Consider CsInSe2, which has a band gap of around 2.81 eV. MnGa2Se4 is characterized by a band gap of 2.5 eV. Hf2Se3S is known to have a band gap of 1.35 eV. For Tl0.8In0.8Sn0.2Se2, Eg = 1.79 eV.